Consider Ba2LaBiO6, which has a band gap of 1.6 eV.

For BaC6, the band gap is zero.

BaOs4Sb12 is a metallic conductor, and has no band gap.

Ba2ZnTeO6 is known to have a band gap of 3.52 eV.

Ba5Nb4O15 is known to have a band gap of around 3.8 eV.

Take the band gap of Ba4Ga4SnSe12 to be approximately 2.16 eV.

BaV2SeO8 is characterized by a band gap of 2.13 eV.

The valence and conduction bands of BaZr0.5Sn0.5O3 are separated by 4.2 eV.

The band gap of BaLa4Ti4O15 is around 3.85 eV.

Ba0.928Ca0.072Si2 is characterized by a band gap of 1.17 eV.